Values from experiment

## MgSiO3 (R-3)
Measured results
longitudinal speed of sound: 10.01 km/s

## SnO2 (P42/mnm)
Measured results
longitudinal speed of sound: 7.046 km/s

## YSbPt (F-43m, polycrystal, 92.4% dense)
Measured results
longitudinal speed of sound: 4.409 km/s

## Mo (Im-3m, polycrystal, 295 K)
Measured results
longitudinal speed of sound: 6.25 km/s